| Material | Band gap (eV) |
|---|---|
| iron arsenide (FeAs) | 0 |
| gadolinium orthoferrite | 2.21 |
| FeSb2Te | 0.27 |
| ferric niobate (FeNbO4) | 2.05 |